The forbidden gap is 2.49 eV for Cs3Bi1.34Sb0.66Br9, 2.5 eV for CsAu, 3.8 eV for CsYSiS4, 0 eV for Cs, 3.8 eV for Cs3Cu2I5 and 1.73 eV for Cs2TeBr4I2.